Eg(OsP₂) = 1.2 eV. CdAg₂(PS₃)₂ is a semiconductor. Its band gap is 2.49 eV. What is the band gap of PdPAs? It is 0.45 eV. GaP0.8As0.2 is a semiconductor with a band gap of 2.2 eV. It takes 2.22 eV to lift an electron across the band gap of Rb₃AuP₂Se₈. ZnP₂ (P41212) is a semiconductor with a band gap of about 2.21 eV. PuP is metallic, so its band gap is 0 eV. Cs₄GeP₄S₁₂ exhibits a band gap of approximately 3.1 eV. For Rb₂CdP₂Se₆, Eg = 2.58 eV. InP is characterized by a band gap of approximately 1.35 eV.